composition & method & unit cell \\
\hline
ZrO2 (P21/c) & experiment & 11.88 Å³ per atom \\
MgVO3 (Cmc21) & experiment & a = 5.243 Å, b = 10.028 Å, c = 5.29 Å, 13.91 Å³ per atom \\
Yb4Sb6Rh7 (Im-3m, 293 K) & experiment & a = 8.652 Å, 19.05 Å³ per atom \\
YCrO3 (Pnma, powder, 290 K) & experiment & a = 5.522 Å, b = 7.534 Å, c = 5.242 Å \\